For HfS1.36Se0.64, the band gap is 1.66 eV. Ag₂SnSe₃ is a semiconductor whose band gap is approximately 0.81 eV. What is the band gap of TlSbP₂Se₆? It is about 1.68 eV. $E_g$(copper selenite) = 3.9 eV. What is the band gap of RbNi₂Se₂? It has none, as it is a metal. Lead selenohypodiphosphate (Pb₂P₂Se₆) is a semiconductor whose band gap is around 1.88 eV. Copper selenophosphate (Cu₃PSe₄)'s band gap is 1.35 eV. Another example is Ba₃In₂Cu₂Se₂O₅, with a band gap of 1.32 eV. Consider Tl₂CdGeSe₄, which has a band gap of around 1.71 eV. Se (hexagonal) has a 1.8 eV band gap.